Laboratory data

composition	mean speed of sound (lab-measured) [km/s]
Fe3S (I-4, powder, tetragonal, magnetic, 300 K)	2.88
YS (Fm-3m)	3.546
CaGa6Te10 (R32, polycrystal, 96% dense, 295 K)	1.843
ZnFe2O4 (Fd-3m)	4.192
CoSb3 (Im-3)	2.93
Be3Al2Si6O18 (P6/mcc)	6.043
ZnTiNi2Sb2 (F-43m)	2.921
Mo2C (Pbcn, polycrystal)	4.343
Ni2SiO4 (Pnma)	4.464
ReB2 (P63/mmc, hexagonal ReB2 type, 295 K)	5.164
Fe (Im-3m)	3.488
Mg2Si0.39Sn0.6Bi0.01 (Fm-3m, 295 K)	3.61
KCu4S3 (P4/mmm, polycrystal)	2.208
SnO2 (P42/mnm, polycrystal)	4.184
CaMgSi2O6 (C2/c)	4.989
ZnFe2O4 (Fd-3m)	3.845
Cu3SbSe4 (I-42m, polycrystal, 96.6% dense, 295 K)	2.256
PbTe (Fm-3m, polycrystal)	1.87